Ca5C60 is metallic, so its band gap is 0 eV. The band gap of CsCa2Nb3O10 (3.65 eV) is narrower than that of CaTe (4.1 eV). How wide is the band gap in CaF2? It's 12.0 eV. Ba0.928Ca0.072Si2 is a semiconductor with a band gap of about 1.17 eV. With a band gap of around 6.0 eV, CaI2 is an insulator. CaZn2N2 possesses a band gap of around 1.9 eV. Consider C5H6ClN3O2, which has a band gap of 2.87 eV. The band gap of Th2C3 is 0 eV, as it is metallic. What is the band gap of C2RhU2? It has none, as it is a metal.